Laboratory data

ZnSb2O6 (P42/mnm) by measurement -> unit cell a = 4.664 Å, c = 9.263 Å, 11.19 Å³ per atom
Ba3Te2O9 (P63/mmc) by measurement -> unit cell a = 5.86 Å, c = 14.304 Å, 15.19 Å³ per atom